Table 6. Band gap of some solids
Material	E_g (eV)
cesium europium tribromide	2.9
Cs3AuP2Se8	2.24
caesium bismuthide (Cs3Bi)	0.5
CsPb2Cl1.77Br3.23	3.91
cesium hexabromopalladate(IV)	1.6
Cs2Ag2SnS4	2.72